TaN has a band gap of 0 eV. It is a metal. Eg(Sr3.00N0.97O0.050Bi1.060) = 0.89 eV.